Take the forbidden gap of Rb4Pb(PSe4)2 to be 2.22 eV. With a forbidden gap of approximately 1.02 eV, HfSe3 is a semiconductor. Going from K4Hf3Se14 to Pb2V2Se2O11, the forbidden gap rises from 2.02 eV to 2.39 eV. CuSe2 is a metal, with no forbidden gap. For GaV4Se8, the forbidden gap is approximately 0.17 eV. CuGaSe2's forbidden gap is 1.68 eV. TaSe3 is metallic, so its forbidden gap is 0 eV. For CaSe, the forbidden gap is 3.85 eV. RbAgSe4 ($E_g$ = 1.58 eV) is a semiconductor.